Laboratory data

EuGe3Pt (I4mm, by heat capacity, on a single crystal) by measurement -> Néel temperature 11 K
GdCrO3 (Pnma, of the Cr moments, by neutron diffraction, on a powder, for Cr) by measurement -> Néel temperature 170 K
UCoO4 (Imma, of the Co moments, for Co) by measurement -> Néel temperature 12 K
BaCoSO (Cmcm, from specific heat and magnetic susceptibility) by measurement -> Néel temperature 222 K
CrAuTe4 (P2/m, by magnetisation and resistivity, on a single crystal) by measurement -> Néel temperature 255 K
BaCoS2 (P4/nmm, roughly, from the peak in specific heat, on a powder) by measurement -> Néel temperature 290 K
RbCoCl3 (P63/mmc, by Mössbauer spectroscopy) by measurement -> Néel temperature 28 K
HoSnPt (P-62m) by measurement -> Néel temperature 9.5 K
TmCrO3 (Pnma, of the Cr moments, by magnetic susceptibility, on a polycrystal, for Cr) by measurement -> Néel temperature 125 K
La2Ni7 (P63/mmc, into an incommensurate phase, by neutron diffraction, on a single crystal) by measurement -> Néel temperature 62.3 K
CsMnBr3 (P63/mmc, by neutron scattering) by measurement -> Néel temperature 8.32 K
MnBr2 (P-3m1, roughly, to an incommensurate phase) by measurement -> Néel temperature 2.3 K
CoTiO3 (R-3, from the dielectric permittivity, on a single crystal) by measurement -> Néel temperature 38 K
Ce7Ni3 (P63mc, of the Ce moments, by AC magnetic susceptibility, on a polycrystal, for Ce) by measurement -> Néel temperature 1.9 K
EuCd2As2 (P-3m1, from the magnetic susceptibility, on a single crystal) by measurement -> Néel temperature 9.5 K
GdPdSb (P63mc, by magnetic susceptibility) by measurement -> Néel temperature 17 K